Band gap
- BaS: 3.8 eV
- BaPrCuS3: 2.1 eV